Some typical values of the band-gap energy are 3.2 eV for Hg₃Se₂Cl₂ and 3.0 eV for CsHgBr₃.